LuPd₃ has no bandgap: it is a metal.

Lutetium monobismuthide is a metal (Eg = 0 eV).